NaYbO2 is a wide-gap material. Its energy gap is 4.5 eV.

The energy gap of Na3Si17 is 0 eV, as it is metallic.

The conduction band of cesium sodium indium chloride (Cs2NaInCl6) lies 4.9 eV above its valence band.

With an energy gap of approximately 1.5 eV, NaHfCuS3 is a semiconductor.

Another example is NaBiMo1.5W0.5O8, with an energy gap of about 3.13 eV.

For Na2Nb4O11, $E_g$ = 3.6 eV.